Co(SbO₃)₂
Energy gap: 1.82 eV

Co(IO₃)₂
Energy gap: 3.7 eV

AgRhO₂
Energy gap: 1.7 eV

ThSeO
Energy gap: 1.65 eV